Energy gap
- Zn₃Pb₃TeV₂O₁₄: 3.68 eV
- TmVO₄: 3.7 eV
- Li₃VO₄: 3.87 eV
- CrVO₄: 2.6 eV
- Cu₃V₂O₈: 2.0 eV
- Mn₂V₂O₇: 1.75 eV
- V₃In: 0 eV
- Ba₂V₂O₇: 3.09 eV
- Ti0.993V0.007O2: 3.18 eV
- HoVO₄: 3.79 eV